For LaMnPO, $E_g$ = 1.0 eV. Zn₂InGaO₅ has a band gap of 3.23 eV.